PrAg2In has no band gap: it is a metal. The band gap of Pr3IrO7 is 0.5 eV.